Experimental results

Measurements on CeSb (Fm-3m, roughly, by magnetic susceptibility, on a single crystal) yield a Néel temperature of 17 K.
By experiment, one obtains for HoCuSi (P63/mmc) a Néel temperature of 7 K.